AgGaGe2Se6 is a semiconductor whose band gap is approximately 2.15 eV. The accepted value for the band gap of lithium metagermanate is 6.0 eV. CeFeGe3 is a metal (Eg = 0 eV). Lanthanum monogermanide is metallic, so its band gap is 0 eV. For YGe, the band gap is zero. CaGe3 is metallic, so its band gap is 0 eV.